Ta2PdSe6 is a metallic conductor, and has no band gap. Bi2Pd(SeO3)4 is a semiconductor whose band gap is 2.06 eV.